How wide is the band gap in Sr3Sc2Ag2Se2O5? It's about 2.4 eV. For Sr2GeSe4, the band gap is 2.0 eV. Eg(SrLa2Ti3O10) = 3.14 eV. What is the band gap of SrOs4As12? It has none, as it is a metal. Sr0.98Ba0.02SnO3 exhibits a band gap of 3.97 eV. For Sr2FeNbO6, Eg = 2.06 eV. Eg(Sr2TiO4) = 3.52 eV. The conduction band of Sr2Sb2Se3O2 lies 1.72 eV above its valence band. Sr2Si5N8 is a wide-gap material. Its band gap is 4.68 eV. For Sr2Ni0.4Zn0.6TeO6, the band gap is approximately 3.86 eV.